Bi3SbO7 is a semiconductor. Its band gap is 2.71 eV.

For Sn0.97Ni0.03O2, Eg = 3.76 eV.

Bi4O5I2 is a semiconductor with a band gap of around 2.18 eV.

The band gap is 4.4 eV in SrTa2O6 (orthorhombic), against 3.9 eV in zinc iodate.

Lithium orthovanadate (Li3VO4) has a wider band gap (3.87 eV) than Bi2Ga4O9 (2.75 eV).

Consider NdCuO2, which has a band gap of around 3.14 eV.

KTaO3 (perovskite) has a 3.57 eV band gap.

Consider KPb2C2O6F, which has a band gap of 3.9 eV.